RhAsS and Tl₂SiS₃ have bandgaps of 1.2 and 2.6 eV, respectively.

Another example is SrNdCuS₃, with a bandgap of 1.94 eV.

Consider LiInS₂, which has a bandgap of about 3.57 eV.